Reported measurements

As measured, Mo4Er2Al3C3 (C2/c, powder, monoclinic i-MAX, for Er, 0.3 K) is found to have an ordered moment of 7.5 μB. As measured, LiMnPO4 (Pnma, olivine, for Mn) is found to have an ordered moment of 4.29 μB. Mn5O8 (C2/m, powder, for Mn, 9 K) was studied experimentally, and its ordered moment equals 2.4 μB. As measured, DyGa (Cmcm, give or take 0.2, at 3 K, by neutron diffraction, for Dy) is found to have an ordered moment of 9.8 μB.